$E_g$(Cu3SbSe3) = 0.95 eV. The band gap of Ba2AsSbSe5 is approximately 1.43 eV. Tl2GeS3 has a wider band gap (2.3 eV) than Na2Ga2SnS6 (2.29 eV). For Na3Cu4S4, the band gap is zero. HfS0.8Se1.2 is a semiconductor. Its band gap is 1.54 eV. Rb2InP2S7 possesses a band gap of approximately 3.23 eV. KSbP2S6 is a semiconductor. Its band gap is 2.9 eV. BPS4's band gap is around 3.3 eV. With a band gap of approximately 1.94 eV, SrNdCuS3 is a semiconductor.